{"formula": "RbCoCl3 (P63/mmc, powder, 297 K)", "source": "experimental", "unit cell": "a = 7 Å, c = 5.999 Å"}
{"formula": "C3H5O2N3 (P-1, 298 K)", "source": "experimental", "unit cell": "9.12 Å³ per atom"}
{"formula": "CuGaTe2 (I-42d, film)", "source": "experimental", "unit cell": "a = 5.978 Å, c = 12.054 Å"}
{"formula": "SnHfS3 (Pnma)", "source": "experimental", "unit cell": "a = 9.139 Å, b = 3.694 Å, c = 13.875 Å"}
{"formula": "HfGa (Pbcm)", "source": "experimental", "unit cell": "a = 9.171 Å, b = 8.503 Å, c = 5.648 Å, 18.35 Å³ per atom"}
{"formula": "Zr5Ge3Ru0.5 (P63/mcm, doped, hexagonal Mn5Si3-type)", "source": "experimental", "unit cell": "a = 8.056 Å, c = 5.623 Å"}
{"formula": "YbAlB4 (Pbam, 298 K)", "source": "experimental", "unit cell": "a = 5.922 Å, b = 11.473 Å, c = 3.506 Å"}
{"formula": "Ce2Mn3Cu9P7 (P-6, 173 K)", "source": "experimental", "unit cell": "a = 9.659 Å, c = 3.869 Å"}
{"formula": "CuH14C5Br4N2 (P212121, 298 K)", "source": "experimental", "unit cell": "a = 9.193 Å, b = 10.341 Å, c = 14.255 Å, 13.03 Å³ per atom"}
{"formula": "GaAu (Pnma)", "source": "experimental", "unit cell": "a = 6.267 Å, b = 3.421 Å, c = 6.397 Å, 17.14 Å³ per atom"}
{"formula": "RbCaZrF7 (Cmcm, powder)", "source": "experimental", "unit cell": "a = 6.863 Å"}
{"formula": "BaGdCuSe3 (Cmcm, 153 K)", "source": "experimental", "unit cell": "b = 13.893 Å"}
{"formula": "GdNiH3SO7 (Pnma, 223 K)", "source": "experimental", "unit cell": "a = 7.091 Å, b = 7.244 Å, c = 10.379 Å, 10.25 Å³ per atom"}
{"formula": "Mn3SbN0.91 (P4/mmm, 295 K)", "source": "experimental", "unit cell": "a = 4.183 Å, c = 4.289 Å"}
{"formula": "CaAl2Si2O8 (P-1)", "source": "experimental", "unit cell": "12.86 Å³ per atom"}
{"formula": "Mn7SbAsO12 (Imma)", "source": "experimental", "unit cell": "a = 6.062 Å, b = 18.847 Å, c = 8.727 Å, 11.87 Å³ per atom"}
{"formula": "SrCl2 (Fm-3m)", "source": "experimental", "unit cell": "a = 6.971 Å, 28.23 Å³ per atom"}
{"formula": "Na2Tl (C2221)", "source": "experimental", "unit cell": "a = 8.88 Å, b = 13.935 Å, c = 11.693 Å, 30.14 Å³ per atom"}
{"formula": "GeV4S8 (F-43m, powder, cubic lacunar spinel, 300 K)", "source": "experimental", "unit cell": "a = 9.657 Å"}
{"formula": "MnReO4 (P2/c)", "source": "experimental", "unit cell": "a = 4.802 Å, b = 5.632 Å, c = 5.08 Å"}
{"formula": "AgBH8C6N2F4 (C2/c, 293 K)", "source": "experimental", "unit cell": "10.46 Å³ per atom"}
{"formula": "YCl3O6 (P2/c)", "source": "experimental", "unit cell": "24.24 Å³ per atom"}
{"formula": "CuH6C4N3 (I-42d, 293 K)", "source": "experimental", "unit cell": "a = 14.025 Å, c = 5.288 Å, 9.29 Å³ per atom"}
{"formula": "C6H11O8N12 (P-1, 100 K)", "source": "experimental", "unit cell": "10.17 Å³ per atom"}